For Hg2TeBr3, the band gap is 2.03 eV. Consider samarium monotelluride (SmTe), which has a band gap of 0.63 eV. The conduction band of GaSe0.7Te0.3 lies around 1.79 eV above its valence band. Pb0.93Sn0.07Te has a 0.16 eV band gap. Bismuth(III) telluride (Bi2Te3)'s band gap is about 0.15 eV. The accepted value for the band gap of Cd4HgTe5 is about 1.05 eV. The accepted value for the band gap of Hg0.8Cd0.2Te is around 0.17 eV. Lanthanum copper oxytelluride (LaCuOTe) has a band gap of 2.31 eV. In8S2.82Te12.18 exhibits a band gap of 1.12 eV. Zn0.88Mn0.12Te (Eg = 2.32 eV) is a semiconductor.